The band gap is 0 eV for RhZr₂, 0 eV for BaRh₂, 0 eV for LaRhSn, 0 eV for Y₂Rh₃Sn₅, 0 eV for CeRh, 0 eV for MoRh₂, 0 eV for Ca₃Ge₁₃Rh₄, 0 eV for CeRh₂, 1.2 eV for RhI₃ and 0.7 eV for RhSe₃.